{"formula": "K (Im-3m, 303 K): Electrical resistivity of solid potassium at 303 K under a hydrostatic pressure of 1.96 GPa, down from 7.600e-8 Ohm m at zero pressure", "source": "lab-measured", "value [1e-8 Ohm m]": 1.25}
{"formula": "Zr (P63/mmc, polycrystal, 1150 K): Electrical resistivity of bcc (beta) Zr at 1150 K, just above the hcp-to-bcc transformation, down from 132.6e-8 Ohm m for hcp Zr at 1137 K (not corrected for thermal expansion)", "source": "lab-measured", "value [1e-8 Ohm m]": 111.1}